{"formula": "Fe4As2O11 (P-1, powder, for Fe)", "source": "lab-measured", "ordered moment [μB]": 3.3}
{"formula": "CoPS3 (C2/m, monoclinic layered van der Waals, for Co)", "source": "lab-measured", "ordered moment [μB]": 3.4}
{"formula": "CuBi2O4 (P4/ncc, by neutron diffraction, for Cu)", "source": "lab-measured", "ordered moment [μB]": 0.85}
{"formula": "FePd3 (Pm-3m, for Fe)", "source": "lab-measured", "ordered moment [μB]": 3}